Experimental results

- PbTe (Fm-3m, (001) face, load 0.001 N, 295 K): nanoindentation hardness (experimental) 0.49 GPa
- Al2Cu (I4/mcm, polycrystal, load 0.1 N, 295 K): nanoindentation hardness (experimental) 7.05 GPa
- Cr2N (P-31m, film, 450 nm, load 0.0013 N): nanoindentation hardness (experimental) 18.9 GPa
- Hf3C2N (Fm-3m, 99.98% dense): nanoindentation hardness (experimental) 33.5 GPa
- Ga2O3 (R-3c, (0001) face): nanoindentation hardness (experimental) 18.7 GPa
- LaB6 (Pm-3m): nanoindentation hardness (experimental) 28 GPa
- Ti1.015S2 (P-3m1, 98.1% dense): nanoindentation hardness (experimental) 0.9 GPa
- CoNi (Fm-3m): nanoindentation hardness (experimental) 1.31 GPa